Take the band gap of In2FeS3.6Se0.4 to be 1.33 eV.

Consider Lu0.5Sc0.5FeO3, which has a band gap of 1.75 eV.

For UFe4P12, the band gap is 0.05 eV.

Sc6FeTe2 has a band gap of 0 eV. It is a metal.

The accepted value for the band gap of Fe2TiO4 is 2.12 eV.

FeOCl is characterized by a band gap of around 1.9 eV.

Fe2O3 ($E_g$ = 2.2 eV) is a semiconductor.

What is the band gap of FeTi? It has none, as it is a metal.

PrFe4P12 has no band gap: it is a metal.

MnFeCoGe is a metal, with no band gap.